| compound | unit cell, experimental |
|---|---|
| Fe3C (Pnma, 200 K) | a = 5.084 Å, b = 6.748 Å, c = 4.515 Å, 9.68 Å³ per atom |
| VAs2Pb2O9 (P21/c, 293 K) | 13.39 Å³ per atom |